Measured properties

GaAs0.56Sb0.44 (F-43m, photoluminescence peak, 77 K) | measured | band gap 0.91 eV
Ba2NiWO6 (Fm-3m, powder, UV-visible diffuse reflectance) | measured | band gap 3.2 eV
Zn0.98Sn0.02S (F-43m, film, optical spectra) | measured | band gap 3.53 eV
NaSbTe2 (Fm-3m) | measured | band gap 0.47 eV
Ag2PbGeS4 (Ama2, absorption onset) | measured | band gap 1.82 eV
NiO (Fm-3m, film, optical transmission) | measured | band gap 3.76 eV
Cr2O3 (R-3c) | measured | band gap 3.4 eV
Ga0.51In0.49P (F-43m, disordered zinc blende, 300 K) | measured | band gap 1.9 eV